Measured properties

| formula | value [kA/m], lab-measured |
|---|---|
| MnGaCo2 (Fm-3m, film, 20 nm, 300 K): Room-temperature (300 K) saturation magnetisation of a 20 nm Co2MnGa(001) film on MgO, similar to the 760 kA/m of an 80 nm film | 744 |
| Co (P63/mmc, film, 2 nm): Saturation magnetisation of a 2 nm Co film with 20% Au, down from 1690 kA/m for the same film without Au | 1090 |
| MnGaCo2 (Fm-3m, film, 80 nm, 300 K): Room-temperature (300 K) saturation magnetisation of an 80 nm Co2MnGa(001) film on MgO, the thickest and most bulk-like of a 10-80 nm series | 760 |
| Co (P63/mmc, film, 2 nm): Saturation magnetisation of a 2 nm Co film with 5% Au, down from 1690 kA/m for the same film without Au | 1395 |